Bandgap
- ZnMn2O4: 1.7 eV
- ZnSnP14: 1.6 eV
- Zn4B6O12Se: 4.42 eV
- ZnSb: 0.56 eV
- CsZnPrTe3: 2.12 eV
- NaLiZnS2: 3.41 eV
- Zn(OH)F: 3.6 eV
- Zn4B6O13: 5.8 eV
- Ba2La2Zn(WO6)2: 3.75 eV
- UCo2Zn20: 0 eV